The bandgap of SrRu4Sb12 is 0 eV, as it is metallic. Take the bandgap of SrBi2Nb2O9 to be 3.43 eV. How wide is the bandgap in Sr3SiO? It's 0.84 eV. Consider SrB6, which has a bandgap of about 1.0 eV. For Sr2Sb2Se3O2, the bandgap is 1.72 eV. KSr4B3O9 (Eg = 3.91 eV) is a wide-gap material.